Experimental results

Task: give the experimental result for FeH4(ClO)2 (C2/m, 4 K).
Answer: saturation moment per atom 0.4722 μB

Task: give the experimental result for Co2MnSi (Fm-3m, L2_1 full Heusler, 100 K).
Answer: saturation moment per atom 1.248 μB

Q: What saturation moment per atom has been measured for GdNi3 (R-3m)?
A: 1.637 μB.

Q: What saturation moment per atom has been measured for EuAuAs (P63/mmc, in the basal plane, 2 K)?
A: 2.167 μB.

Q: What saturation moment per atom has been measured for La0.7Ca0.3MnO3 (Pnma, film, perovskite, 5 K)?
A: 0.72 μB.

Q: What saturation moment per atom has been measured for Dy2Co12As7 (P63/m, powder, 1.8 K)?
A: 0.8648 μB.

Task: give the experimental result for Co0.5Ni0.5Fe2O4 (Fd-3m, nanostructure, cubic spinel, 10 K).
Answer: saturation moment per atom 0.3471 μB

Q: What saturation moment per atom has been measured for Fe3Si (Fm-3m)?
A: 1.2 μB.

Task: give the experimental result for Ca2NiOsO6 (P21/c, powder, 5 K).
Answer: saturation moment per atom 0.048 μB

Task: give the experimental result for CeRh3B2 (P6/mmm, hexagonal CeCo3B2-type).
Answer: saturation moment per atom 0.075 μB

Q: What saturation moment per atom has been measured for CeRuSn (C2/m, monoclinic CeCoAl-type 3c superstructure, along c, 1.8 K)?
A: 0.2367 μB.

Q: What saturation moment per atom has been measured for GdNi4Si (Cmmm, powder, 5 K)?
A: 1.2 μB.

Q: What saturation moment per atom has been measured for GdSi (Pnma, 4.2 K)?
A: 3.65 μB.

Q: What saturation moment per atom has been measured for Mn2Co0.7V0.3Al (F-43m, 2 K)?
A: 0.215 μB.

Q: What saturation moment per atom has been measured for Fe3GeTe2 (P63/mmc, 2 K)?
A: 0.7391 μB.

Task: give the experimental result for Pr0.7Sr0.3MnO3 (Pnma, powder, orthorhombic perovskite, 5 K).
Answer: saturation moment per atom 0.6603 μB

Q: What saturation moment per atom has been measured for Fe0.263Pt0.737 (Fm-3m)?
A: 1.22 μB.

Q: What saturation moment per atom has been measured for Cr0.9V0.1O2 (P42/mnm, 5 K)?
A: 0.5933 μB.

Q: What saturation moment per atom has been measured for GdFe3 (R-3m)?
A: 0.4475 μB.

Task: give the experimental result for SrRu0.9Cr0.1O3 (Pnma, film, perovskite, coherently strained, 5 K).
Answer: saturation moment per atom 0.22 μB

Task: give the experimental result for Tm2Mn2O7 (Fd-3m, powder, 5 K).
Answer: saturation moment per atom 0.8636 μB

Task: give the experimental result for VBO3 (R-3c).
Answer: saturation moment per atom 0.362 μB

Q: What saturation moment per atom has been measured for MnNi2In (Fm-3m)?
A: 1.143 μB.

Q: What saturation moment per atom has been measured for GdCo2Zn20 (Fd-3m, cubic CeCr2Al20 type, 1.85 K)?
A: 0.3174 μB.